How wide is the energy gap in silver(I) oxide? It's around 1.2 eV. The energy gap in ScV0.2P0.8O4 amounts to 4.18 eV. Eg(Pb2Se2O7) = 3.49 eV. Lanthanum oxyiodide is a wide-gap material with an energy gap of 4.82 eV. The conduction band of K2Fe4O7 lies approximately 1.44 eV above its valence band. Terbium(IV) oxide (TbO2) is a semiconductor whose energy gap is 2.0 eV. Sr5Nb4O15 is characterized by an energy gap of approximately 4.04 eV. Eg(ZnBi2O6) = 1.8 eV. The energy gap of PbBi2O6 is around 1.92 eV. Chromium orthoniobate is a semiconductor with an energy gap of 2.39 eV.